For silver selenogallate, E_g = 1.8 eV. The conduction band of silver indium selenide lies around 1.23 eV above its valence band. AgGaGe2Se6 is characterized by a band gap of around 2.15 eV. With a band gap of approximately 3.0 eV, AgI (wurtzite) is a semiconductor. Another example is silver bismuth diselenide (AgBiSe2), with a band gap of about 0.6 eV. Consider AgPbBiSe3, which has a band gap of around 0.48 eV.